ScPdSb has a band gap of about 0.23 eV.

Pd5P2 is a metal, with no band gap.

PdCrO2 is a metal (Eg = 0 eV).

PdSe is characterized by a band gap of about 0.2 eV.